Bandgap
- molybdenum ditelluride: 1.0 eV
- Mo3Ru: 0 eV
- MgMo6S8: 0 eV
- Mo3C2: 0 eV
- trimolybdenum phosphide (Mo3P): 0 eV
- LaMo6Se8: 0 eV
- InMo6Se8: 0 eV
- Mo6S8: 0 eV
- LiLu(MoO4)2: 3.58 eV
- Y2Mo4O15: 3.5 eV